Lanthanum trihydride (LaH3) has a 1.87 eV bandgap.

Ba2La2Zn(WO6)2 is a wide-gap material. Its bandgap is approximately 3.75 eV.

With a bandgap of about 2.5 eV, AgLa3GeS7 is a semiconductor.

LaVSb3 has a bandgap of 0 eV. It is a metal.

LaNi2 has a bandgap of 0 eV. It is a metal.

For La2NiO4, E_g = 4.0 eV.

LaZrO2N possesses a bandgap of 2.8 eV.

The valence and conduction bands of La2CoIrO6 are separated by 0.26 eV.

LaRh3Si2 has a bandgap of 0 eV. It is a metal.

With a bandgap of approximately 3.6 eV, K2La2Ti3O10 is a wide-gap material.